Table 7. Band gap of some solids
Material	Eg (eV)
NiHf2	0
NiSbS	0
LuNiAl	0
CsNiI3	1.47
Ni3B	0
Pt0.5Ni0.5	0
Ce2Ni3Si5	0
Ba2NiWO6	3.2
NiO	3.85
U3Ni3Sb4	0.27